- C7H3F2N (P21/m, 172 K): unit cell (experimental) 11.8 Å³ per atom
- Os (P63/mmc, powder, hexagonal close-packed, 300 K): unit cell (experimental) a = 2.73 Å, c = 4.32 Å
- Cu7Te4 (P3m1): unit cell (experimental) a = 8.28 Å, c = 7.22 Å, 19.5 Å³ per atom
- TlSe (I4/mcm): unit cell (experimental) a = 8.02 Å, c = 7 Å, 28.1 Å³ per atom
- CrH12C4N2O4 (P21/c, 293 K): unit cell (experimental) 8.7 Å³ per atom
- MgAl2O4 (Cmcm): unit cell (experimental) a = 2.8 Å, b = 9.25 Å, c = 9.45 Å
- BaCoO3 (P63/mmc, powder): unit cell (experimental) a = 5.64 Å, c = 4.75 Å
- LiGaSi2O6 (P21/c, 225 K): unit cell (experimental) 10.1 Å³ per atom